{"formula": "SrTi0.85Zr0.15O3 (Pm-3m, UV-visible absorption onset)", "source": "measured", "band gap [eV]": 3.19}
{"formula": "CdIn2S4 (Fd-3m, film, UV-vis diffuse reflectance)", "source": "measured", "band gap [eV]": 2.24}
{"formula": "SrTiO3 (I4/mcm, spectroscopic ellipsometry, 4.2 K)", "source": "measured", "band gap [eV]": 3.2}
{"formula": "FeOCl (Pmmn, nanostructure, orthorhombic, UV-vis diffuse reflectance)", "source": "measured", "band gap [eV]": 1.7}